What is the gap of PrVO4? It is 3.06 eV.

KV3Sb5 has a gap of 0 eV. It is a metal.

EuV2BiO8 (E_g = 2.64 eV) is a semiconductor.

VS4 possesses a gap of 1.0 eV.